The energy gap is 0 eV for ThAsSe, 1.1 eV for MoSe2, 1.06 eV for LiAsSe2, 1.86 eV for Sr2GaO3CuSe, 1.3 eV for Ga2Se1.2Te1.8 and 2.28 eV for LaFS0.25Se0.75.